[experimental] FeGe2 (I4/mcm, 300 K): Logarithmic slope dln(chi)/dP of the magnetic susceptibility (field-induced moment, not an ordered moment) with hydrostatic pressure, 0 to 2 kbar, at 300 K in the paramagnetic phase; negative means the susceptibility falls on compression. Uncertainty ±0.3 per Mbar; chi = 1.7e-3 emu/mol at zero pressure: value = -2.23 1/Mbar